Sn(IO3)4's band gap is 3.96 eV.

Cs3Bi2Br4.44I4.56 is a semiconductor. Its band gap is about 2.13 eV.